For FeS, E_g = 0.1 eV. Lu0.5Sc0.5FeO3 is a semiconductor with a band gap of about 1.75 eV. AlFe is metallic, so its band gap is 0 eV. The band gap of Co₂FeGa is 0 eV, as it is metallic. Sc₃FeC₄ is a metal, with no band gap. With a band gap of 1.0 eV, Fe₂Mo₃O₈ is a semiconductor. Sr₂FeGe₂S₆O is characterized by a band gap of around 2.24 eV. Another example is Al₂(FeSi)₃, with a band gap of 0.18 eV. Another example is FeAsSe, with a band gap of around 0.6 eV. What is the band gap of CeFe₄P₁₂? It is 0.13 eV.